Ca2SnO4 (Pbam, powder, 295 K): Linear compressibility of the c axis (c = 3.2658 Å, Pbam, along the chains of edge-sharing SnO6 octahedra) at room temperature, -(1/c) dc/dP; positive means the axis shortens under hydrostatic pressure. Data reach about 20 GPa; the fitted range isn't stated, so it needn't be the zero-pressure limit by measurement -> value 1.87 1e-3 1/GPa
CdCO3 (R-3c, powder, 295 K): Mean linear compressibility of the hexagonal a axis, -d(a/a0)/dP, over 0 to 7.6 GPa at room temperature (positive means a shrinks under pressure); first of two runs, with a0 from the recovered sample by measurement -> value 1.28 1e-3 1/GPa
B13N2 (R-3m, powder, 295 K): Linear compressibility of the hexagonal c axis at zero pressure, -dln(c)/dP (positive means c shrinks under pressure), from a one-dimensional Murnaghan fit to room-temperature data up to 29.4 GPa by measurement -> value 2.41 1e-3 1/GPa
Cr (Im-3m): Relative change of the lattice constant of antiferromagnetic Cr per unit hydrostatic pressure, (1/a0)(da/dP), below 8 K, linear from 0 to 6.7 GPa (negative: the lattice shrinks) by measurement -> value -1.76 1e-3 1/GPa
AuI (P42/ncm, powder, 295 K): Linear compressibility of the c axis (normal to the layers) of tetragonal AuI, -(1/c) dc/dP at ambient pressure and room temperature, from compression up to 3.3 GPa in a diamond-anvil cell (pressure, not biaxial strain); positive means c shrinks under pressure by measurement -> value 9.76 1e-3 1/GPa